Another example is Cs3Sb1.48Bi0.52Cl9, with an energy gap of about 2.83 eV. How wide is the energy gap in Dy4GaSbS9? It's 2.58 eV. For Tl7Sb2, the energy gap is zero. What is the energy gap of Nd4InSbS9? It is 2.12 eV. Cs2AgSbBr6 is a semiconductor whose energy gap is 1.64 eV. K6Sb12O18(SbS3)2 is a semiconductor whose energy gap is about 2.25 eV. For SbI3, $E_g$ = 2.3 eV. CuSbPbS1.5Se1.5 ($E_g$ = 1.06 eV) is a semiconductor. It takes about 0.82 eV to lift an electron across the energy gap of TlSbSe2. Cs3Sb ($E_g$ = 1.6 eV) is a semiconductor.